Laboratory data

## ZnH4C3N4O2 (Pbca, 293 K)
Lab-measured results
unit cell: a = 9.169 Å, b = 10.361 Å, c = 12.504 Å, 10.61 Å³ per atom